[measured] CaF2 (Fm-3m, (111) face, 77 K): Surface energy of the CaF2 (111) face, from quantitative cleavage at -196 °C (energy cost per unit area of new surface, positive): value = 450 erg/cm2